Experiments find that Ni3V2O8 (Cmce) has a unit cell of a = 5.936 Å, b = 11.42 Å, c = 8.24 Å.
Experiments find that Fe3B7IO13 (F-43c) has a unit cell of a = 12.229 Å, 9.52 Å³ per atom.
Experiment gives C3H6N8O6 (P-1, 298 K) a unit cell of a = 6.401 Å, b = 7.644 Å, c = 10.107 Å.
Experiment gives Rb3BS3 (P21/c) a unit cell of 29.69 Å³ per atom.
Experiment gives K8TeP8H10O32 (P-1) a unit cell of 13.42 Å³ per atom.
Experiment gives C2H7O4N4SCl (P-1, 295 K) a unit cell of 11.04 Å³ per atom.
Experiment gives C (P63/mmc, monolayer, graphene, 300 K) a unit cell of a = 2.454 Å.
Experiment gives BaGe8As10 (Cmce) a unit cell of a = 14.58 Å, b = 10.716 Å, c = 11.552 Å.
Experiments find that SiC (P63mc) has a unit cell of a = 3.081 Å, c = 15.125 Å, 10.36 Å³ per atom.
Experiment gives Sr2MgMoO6 (P-1) a unit cell of 12.29 Å³ per atom.
Experiments find that K3AlP2 (P-1) has a unit cell of a = 8.871 Å, b = 11.879 Å, c = 15.28 Å.
Experiments find that V3AsC (Cmcm) has a unit cell of a = 3.128 Å, b = 10.14 Å, c = 7.699 Å, 12.21 Å³ per atom.